CeCrGe3
Bandgap: 0 eV

lead(II) chromate
Bandgap: 2.3 eV

terbium orthochromite (TbCrO3)
Bandgap: 3.27 eV

ferrous chromite (FeCr2O4)
Bandgap: 2.5 eV

SrCr2As2
Bandgap: 0 eV

CsIn0.33W1.67O6
Bandgap: 3.5 eV